Experimental results

[experimental] As2O3 (P21/c, P21/n setting): Lattice constant c in the P21/n setting (beta = 95.0 degrees; not the standard P21/c) of claudetite-type As2O3 with half the As replaced by Sb in an ordered way (AsSbO3, x = 0.5): value = 544 pm
[experimental] Pt (Fm-3m, nanostructure): (111) plane spacing of fcc Pt nanoparticles with 40 at.% Co (Pt:Co = 1.51), contracted from 227 pm in pure Pt nanoparticles of the same study: value = 220 pm
[experimental] Ba(FeAs)2 (I4/mmm): Length of the remaining Fe-As bonds in BaFe2As2 with 29% of the As replaced by P, shortened from 239.82 pm in the undoped crystal: value = 236.89 pm
[experimental] Y2Si2O7 (C2/m): Lattice constant a of Y2Si2O7 in the zeta form (P21/m, two formula units per cell) instead of the C2/m beta form; the absolute value in the P21/m cell, not a difference: value = 503.59 pm
[experimental] K5P2Au (P63/mmc): Au-As bond length in the linear As-Au-As anion when all P is replaced by As (isotypic end member K5AuAs2, not a dilute dopant); the Au-P bond in K5AuP2 is 236.8 pm in the same study: value = 246 pm
[experimental] Ba(FeAs)2 (I4/mmm): Fe-P bond length in BaFe2As2 with 29% of the As replaced by P (the Fe-As bond in the undoped crystal is 239.82 pm): value = 227.2 pm
[experimental] Pt (Fm-3m, nanostructure): (111) plane spacing of fcc Pt-Co nanoparticles with 51 at.% Co (Pt:Co = 0.96), contracted from 227 pm in pure Pt nanoparticles of the same study: value = 217 pm